As measured, C7H10O3 (P-1, 294 K) is found to have a unit cell of 9.40 Å³ per atom.
As measured, Cs2NaSmCl6 (Fm-3m, powder) is found to have a unit cell of a = 10.834 Å.
Li2ZnSnSe4 (Pc, powder) was studied experimentally, and its unit cell equals b = 7.042 Å.
As measured, YbAl2 (Fd-3m, powder) is found to have a unit cell of a = 7.884 Å.
Ce0.86Mn7.14O12 (C2/m, 90 K) was studied experimentally, and its unit cell equals c = 7.492 Å.
Ti3Cu4 (I4/mmm) was studied experimentally, and its unit cell equals a = 3.12 Å, c = 19.94 Å, 13.86 Å³ per atom.
As measured, Al1.994Fe0.006SiO5 (Pnma) is found to have a unit cell of b = 5.77 Å.
C16H12O (P21/c, 293 K) was studied experimentally, and its unit cell equals 10.07 Å³ per atom.
As measured, C21H15NO8 (P1, 294 K) is found to have a unit cell of 10.15 Å³ per atom.
Rb2LiFeF6 (R-3m, 12-layer polytype) was studied experimentally, and its unit cell equals a = 5.88 Å, c = 28.79 Å.
As measured, CsBO2 (R-3c) is found to have a unit cell of a = 13.637 Å, c = 8.365 Å, 18.71 Å³ per atom.
As measured, Bi0.8Ba0.1Pr0.1FeO3 (R3c, rhombohedral perovskite, 300 K) is found to have a unit cell of a = 5.577 Å, c = 13.814 Å.
As measured, Lu4Hf3O12 (R-3, polycrystal) is found to have a unit cell of a = 9.622 Å, c = 8.991 Å.
MgAl2O4 (Cmcm) was studied experimentally, and its unit cell equals a = 2.79 Å, b = 9.213 Å, c = 9.397 Å.
As measured, ZrSe3 (P21/m, powder) is found to have a unit cell of c = 9.49 Å.
As measured, SmFe2Al10 (Cmcm) is found to have a unit cell of a = 8.989 Å.
As measured, AlP3N3Br3Cl6 (P21/m, 100 K) is found to have a unit cell of 25.00 Å³ per atom.
As measured, LaPtSi (I41md, powder) is found to have a unit cell of a = 4.247 Å, c = 14.521 Å.
Sm (R-3m) was studied experimentally, and its unit cell equals a = 3.621 Å, c = 26.249 Å, 33.12 Å³ per atom.
C14H8S (P21/c, 113 K) was studied experimentally, and its unit cell equals 10.14 Å³ per atom.
As measured, FeTe2BrO5 (P21/c, 291 K) is found to have a unit cell of 16.67 Å³ per atom.
As measured, Rb2MnP2S6 (P21/c, 293 K) is found to have a unit cell of 25.81 Å³ per atom.
As measured, Ca2SnGe2 (P4/mbm) is found to have a unit cell of a = 7.486 Å, c = 4.456 Å.
As measured, CsAl3Se8O21 (P-62c, 293 K) is found to have a unit cell of a = 10.419 Å, c = 10.332 Å, 14.72 Å³ per atom.
As measured, MnSnF6 (R-3, powder) is found to have a unit cell of a = 5.41 Å, c = 14.13 Å.
As measured, H12Cl2O13 (P21/c) is found to have a unit cell of 9.00 Å³ per atom.
BaDy2O4 (Pnma, powder, 0.07 K) was studied experimentally, and its unit cell equals a = 10.407 Å, b = 3.47 Å, c = 12.113 Å.
TbCuW2O8 (P-1) was studied experimentally, and its unit cell equals 12.75 Å³ per atom.
Co3O4 (Fd-3m, powder) was studied experimentally, and its unit cell equals a = 8.089 Å.
As measured, Li2AgSn2 (I41/amd) is found to have a unit cell of a = 4.563 Å, c = 20.182 Å.
NaGdRe4H8O20 (P-4n2) was studied experimentally, and its unit cell equals a = 12.483 Å, c = 5.728 Å, 13.13 Å³ per atom.
KCaCO3F (P-6m2, 293 K) was studied experimentally, and its unit cell equals a = 5.097 Å, c = 4.455 Å, 14.32 Å³ per atom.